B4Rh4Tm has no band gap: it is a metal. The valence and conduction bands of TmNiSb are separated by 0.26 eV.